formula, source, unit cell
Pr2SiTeO4 (P21/c), measured, 17.40 Å³ per atom
"MgSb2O6 (P42/mnm, powder, bystromite (tetragonal), 300 K)", measured, "a = 4.653 Å, c = 9.238 Å"
"CsGaSe2 (C2/c, powder, 293 K)", measured, b = 12.546 Å
Mn1.06Al0.86Zr0.02C0.06 (P4/mmm), measured, c = 3.598 Å